| Crystal | E_g (eV) |
|---|---|
| Rb₂TiCu₂S₄ | 2.19 |
| Cs₂TiBr₂I₄ | 1.04 |
| potassium hexatitanate (K₂Ti₆O₁₃) | 3.5 |
| Ti₂GeC | 0 |
| Ti0.96Cu0.04O2 | 3.06 |
| Fe₁₀Ti₁₀O₃₅ | 2.5 |